The forbidden gap of CePtSi is 0 eV, as it is metallic.

ThPt₂ is a metal (Eg = 0 eV).

Ce₃Pt₃Sb₄ has a 0.08 eV forbidden gap.

The forbidden gap in platinum diarsenide amounts to 0.5 eV.

Tl₂Pt₃ is a metal, with no forbidden gap.

Al₂Pt has no forbidden gap: it is a metal.